It takes 0.2 eV to lift an electron across the band gap of Ge(BiTe2)2. Cd3In2Te6 is characterized by a band gap of about 1.16 eV. For GaSe0.32Te0.68, the band gap is approximately 1.77 eV. It takes 0.2 eV to lift an electron across the band gap of Bi2Te1.5S1.5. CrTe has a band gap of 0 eV. It is a metal. E_g(ZnCd4Te5) = 1.64 eV.